MnSi (P213, 4.2 K): Logarithmic pressure derivative of the saturated moment per Mn, d ln(m)/dP, at 4.2 K under hydrostatic pressure from 0 to 10.2 kbar (negative: the moment falls on compression) by measurement -> value -1.27 1e-2 1/kbar